Forbidden gap
- K3Ta3B2O12: 4.0 eV
- TaIrSn: 2.4 eV
- CrTaO4: 2.82 eV
- Ta3PbS6: 0 eV
- SbTaO4: 3.7 eV
- KTaO3 (perovskite): 3.57 eV